Lithium niobate exhibits a gap of 4.0 eV. SrLa4Ti4O15 (E_g = 3.82 eV) is a wide-gap material. KY(WO4)2 is known to have a gap of 4.3 eV. Lu0.5Er0.5VO4 is characterized by a gap of 3.68 eV. La5Cu6.33O4S7's gap is 2.0 eV. Pb2Se2O7 is a wide-gap material with a gap of 3.49 eV. Mercury monoxide (HgO) is known to have a gap of around 2.2 eV. Take the gap of nickel phosphate to be approximately 4.74 eV. Another example is La4Se3O4, with a gap of 1.89 eV. Ba3In2O6 possesses a gap of about 2.8 eV.